The band gap is 1.93 eV for EuErCuS3, 0 eV for Dy(FeGe)2, 3.72 eV for DyVO4, 1.6 eV for Cu3DyS3, 5.72 eV for DyOCl, 3.1 eV for ZnDy2S4, 4.52 eV for Ba2DySbO6, 0 eV for Er(FeGe)2, 2.38 eV for MgEr2S4 and 2.42 eV for RbEr2AsS7.